GdCo₉Si₄ is a metallic conductor, and has no bandgap.

The accepted value for the bandgap of In0.4Ga1.6HgSe4 is about 1.99 eV.

ThAsSe has a bandgap of 0 eV. It is a metal.

AgGaGe₂Se₆ exhibits a bandgap of approximately 2.15 eV.